{"formula": "EuF2 (Fm-3m)", "source": "measured", "melting point [K]": 1689}
{"formula": "CrSi2 (P6422)", "source": "measured", "melting point [K]": 1733}
{"formula": "BiI3 (R-3)", "source": "measured", "melting point [K]": 682}
{"formula": "LaI3 (Cmcm)", "source": "measured", "melting point [K]": 1051}